Laboratory data

ThRhAl (P-62m) | measured | unit cell a = 7.18 Å, c = 4.12 Å